ThC2 (C2/c, powder, monoclinic C2/c) by measurement -> unit cell a = 6.69 Å, b = 4.23 Å, c = 6.74 Å
LiAl(SiO3)2 (C2/c, powder, 295 K) by measurement -> unit cell a = 9.47 Å, b = 8.39 Å, c = 5.22 Å
BaZr0.96Co0.04O3 (Pm-3m, nanostructure) by measurement -> unit cell a = 4.18 Å
C9H3F5 (P-1, 183 K) by measurement -> unit cell 11.3 Å³ per atom
CuBiP2Se6 (P-31c, 293 K) by measurement -> unit cell a = 6.54 Å, c = 13.26 Å, 24.6 Å³ per atom
Ce4Mn2As5 (P-3m1, powder) by measurement -> unit cell a = 4.27 Å, c = 17.51 Å
Cs2MgH4 (Pnma) by measurement -> unit cell a = 8.6 Å, b = 6.62 Å, c = 11.6 Å, 23.6 Å³ per atom
Al0.92Zn0.08 (Fm-3m) by measurement -> unit cell a = 4.04 Å
KMn6P7O24 (P21/m) by measurement -> unit cell 11.8 Å³ per atom
C5H5Cl (P21, 150 K) by measurement -> unit cell 10.3 Å³ per atom
CeO0.5F0.5BiS2 (P4/nmm, powder, tetragonal layered REOBiS2 type, 300 K) by measurement -> unit cell a = 4.04 Å, c = 13.47 Å
La2Ni7 (P63/mmc) by measurement -> unit cell a = 5.05 Å, c = 24.62 Å, 15.1 Å³ per atom